The band gap in magnesium monoxide (MgO) amounts to approximately 7.8 eV. Magnesium wolframate possesses a band gap of 4.06 eV. Ca0.999Eu0.001MgSi2O6 has a band gap of 7.9 eV. For Mg3Sb1.5Bi0.5, the band gap is 0.28 eV. The band gap of magnesium selenide (MgSe) (4.05 eV) is narrower than that of barium magnesium fluoride (BaMgF4) (9.5 eV).